BaFe2S3 is a narrow-gap material. Its band gap is approximately 0.16 eV. With a band gap of approximately 2.06 eV, BaScCuS3 is a semiconductor. The band gap of SmMo6S8 is 0 eV, as it is metallic. What is the band gap of S? It is 2.6 eV. For UPS, the band gap is zero. For LiGaS2, the band gap is 4.15 eV. CuSbS2 is a semiconductor whose band gap is 1.5 eV. It takes 1.1 eV to lift an electron across the band gap of BiS2. E_g(Na2In2SiS6) = 3.27 eV. SrCdGeS4 is characterized by a band gap of around 2.6 eV.